The band gap in Cu₂BaGeSe₄ amounts to 1.88 eV.

The conduction band of MnCu₂GeSe₄ lies 1.48 eV above its valence band.

It takes 0.61 eV to lift an electron across the band gap of Ge0.946Sn0.054.

CeCrGe₃ has no band gap: it is a metal.